Bi₂InTaO₇ exhibits a forbidden gap of 2.81 eV.

AlPO₄ (Eg = 8.1 eV) is an insulator.

Bi₄B₂O₉'s forbidden gap is about 3.02 eV.

Ba₃Lu₄O₉ has a forbidden gap of approximately 5.64 eV.

The conduction band of BaZr0.92Fe0.08O3 lies 3.2 eV above its valence band.

Ag₂O's forbidden gap is 1.2 eV.